{"formula": "Fe2P (P-62m, 4.2 K)", "source": "measured", "saturation moment per atom [μB]": 0.98}
{"formula": "UAsS (P4/nmm, 4.2 K)", "source": "measured", "saturation moment per atom [μB]": 0.39}
{"formula": "CoFeMnGe (F-43m, 5 K)", "source": "measured", "saturation moment per atom [μB]": 1.052}
{"formula": "YMn6Sn4.14Ge1.86 (P6/mmm, in the basal plane, 1.8 K)", "source": "measured", "saturation moment per atom [μB]": 0.9846}
{"formula": "VAu4 (I4/m)", "source": "measured", "saturation moment per atom [μB]": 0.2013}
{"formula": "AlFe2Mn (Fm-3m)", "source": "measured", "saturation moment per atom [μB]": 0.295}
{"formula": "YCo5 (P6/mmm, CaCu5 type hexagonal, 4 K)", "source": "measured", "saturation moment per atom [μB]": 1.402}
{"formula": "CeAuSb2 (P4/nmm, along c, 1.5 K)", "source": "measured", "saturation moment per atom [μB]": 0.4125}